Bi4Ti3O12 is a wide-gap material whose energy gap is about 3.1 eV. Lu2SO2 is known to have an energy gap of about 4.48 eV. The valence and conduction bands of ZnBi12O20 are separated by 2.69 eV. Ga2O3 (β) is characterized by an energy gap of 4.85 eV. Cd(SbO3)2's energy gap is about 3.48 eV. LiBO2 is an insulator whose energy gap is 7.56 eV. The valence and conduction bands of SmNbO4 are separated by 4.95 eV. Consider La3GaS5O, which has an energy gap of 2.3 eV. For InBO3, $E_g$ = 5.3 eV. The energy gap in Gd4O4Se3 amounts to 1.46 eV.